RbBr (Fm-3m, powder): Work P*deltaV per RbBr ion pair to change rocksalt into the CsCl-type structure at the 4.51 kbar transition, from the measured transition pressure and lattice parameters; positive means the CsCl type lies higher in Helmholtz free energy (about 0.03 eV per pair) by measurement -> value 0.05 1e-12 erg per ion pair